The band gap of SnS1.4Se0.6 is 1.65 eV. How wide is the band gap in Na2In2GeS6? It's 3.17 eV. For GaS, E_g = 2.5 eV. La2S3 is characterized by a band gap of around 2.8 eV.